Ti6Sn5 has no band gap: it is a metal. PtSn4 is metallic, so its band gap is 0 eV. The conduction band of SnS0.34Se1.66 lies around 1.41 eV above its valence band. $E_g$(BaHgSnS4) = 2.77 eV. The band gap in Sn1.03Te amounts to about 0.21 eV. With a band gap of 0.24 eV, Pb0.97Sn0.03Se is a narrow-gap material.